Task: give the experimental result for ZrCo0.75Ir0.25Sb (F-43m, 295 K).
Answer: unit cell a = 6.131 Å

Task: give the experimental result for Rb2SnBr6 (Fm-3m, 101 K).
Answer: unit cell a = 10.577 Å

Q: What unit cell has been measured for Eu2SiO5 (P21/c)?
A: a = 9.142 Å, b = 7.054 Å, c = 6.79 Å.

Q: What unit cell has been measured for C8H8F4I2N2 (P21/c, 90 K)?
A: b = 6.356 Å.

Task: give the experimental result for Pb(OCN)2 (Pnma, 100 K).
Answer: unit cell a = 8.569 Å, b = 3.941 Å, c = 11.66 Å

Task: give the experimental result for YBi2IO4 (P4/mmm).
Answer: unit cell a = 3.898 Å, c = 9.552 Å, 18.14 Å³ per atom

Task: give the experimental result for C7H8ClNO3S (Cc, 173 K).
Answer: unit cell 10.41 Å³ per atom

Q: What unit cell has been measured for FeGa3 (P42/mnm, powder, 1.5 K)?
A: a = 6.253 Å, c = 6.546 Å.

Q: What unit cell has been measured for K2PtCl6 (Fm-3m, 295 K)?
A: a = 9.752 Å, 25.77 Å³ per atom.

Q: What unit cell has been measured for SmGe2Ru2 (I4/mmm)?
A: a = 4.238 Å, c = 9.953 Å, 17.88 Å³ per atom.

Task: give the experimental result for La4InSbS9 (P41212, 293 K).
Answer: unit cell a = 10.273 Å, c = 28.312 Å, 24.90 Å³ per atom

Task: give the experimental result for Sn0.5Pb0.5S (Pnma, film).
Answer: unit cell a = 11.4 Å, b = 4.14 Å

Task: give the experimental result for C9H7N3 (P-1, 100 K).
Answer: unit cell 10.68 Å³ per atom

Q: What unit cell has been measured for Na3P2H10CCl2O11 (P-1, 293 K)?
A: 11.26 Å³ per atom.

Task: give the experimental result for La3Ni2B2N2.93 (I4/mmm, 295 K).
Answer: unit cell a = 3.719 Å, c = 20.529 Å

Q: What unit cell has been measured for YbCdNi4 (F-43m)?
A: a = 6.983 Å.

Task: give the experimental result for LiMnTiO4 (Fd-3m).
Answer: unit cell a = 8.334 Å

Q: What unit cell has been measured for FeSe (P4/nmm, powder, 300 K)?
A: a = 3.769 Å, c = 5.516 Å.

Q: What unit cell has been measured for HfC (Fm-3m)?
A: a = 4.638 Å.

Q: What unit cell has been measured for TlMnF3 (Pm-3m, 140 K)?
A: a = 4.237 Å.

Task: give the experimental result for SrCa(MoO4)2 (I41/a).
Answer: unit cell a = 5.33 Å, c = 11.78 Å

Task: give the experimental result for C12H9BrO (Cc, 150 K).
Answer: unit cell 11.15 Å³ per atom

Task: give the experimental result for SmP4HO12 (P-1).
Answer: unit cell 12.72 Å³ per atom

Task: give the experimental result for SbCN6H3 (P-1, 173 K).
Answer: unit cell 13.17 Å³ per atom